Experimental results

composition & method & bulk modulus [GPa] \\
\hline
NiO (Fm-3m, powder) & experiment & 199 \\